The valence and conduction bands of (Al0.17Ga0.83)2O3 are separated by 4.98 eV.

TiAl3 has no gap: it is a metal.

CePd2Al is metallic, so its gap is 0 eV.

YbAlB4 is metallic, so its gap is 0 eV.